The band gap of NaSn0.5Mn0.5S2 (0.7 eV) is narrower than that of TbMn₂O₅ (1.4 eV).